| Crystal | Eg (eV) |
|---|---|
| Zr75Rh25 | 0 |
| RhZr | 0 |
| GdRh3B | 0 |
| UAlRh | 0 |
| B2LaRh3 | 0 |
| Pb2Rh | 0 |
| rhodium monophosphide | 0 |
| CeRhSi2 | 0 |
| RhV3 | 0 |
| LaRh2As2 | 0 |